Consider magnesium dititanate (MgTi₂O₅), which has a band gap of about 3.6 eV.

For Sr₂TiO₃F₂, E_g = 3.36 eV.

Cs2Sn0.25Ti0.75Br6 is a semiconductor with a band gap of 1.81 eV.

How wide is the band gap in Cs2Sn0.5Ti0.5Br6? It's 1.82 eV.

Take the band gap of calcium titanium oxide (CaTiO₃) to be 3.5 eV.

With a band gap of approximately 3.24 eV, bismuth tetratitanate is a wide-gap material.

Titanium disilicide (TiSi₂) is a metallic conductor, and has no band gap.

Lithium hexatitanate (Li₂Ti₆O₁₃) has a band gap of 3.52 eV.

Ti(SnO₂)₂ has a 1.5 eV band gap.

The conduction band of MgTi₂(PO₅)₂ lies around 3.37 eV above its valence band.